| Compound | E_g (eV) |
|---|---|
| LuMo6S8 | 0 |
| CuInS0.4Se1.6 | 0.99 |
| ZnIn2S4 (hexagonal) | 2.29 |
| gallium sesquisulfide | 2.84 |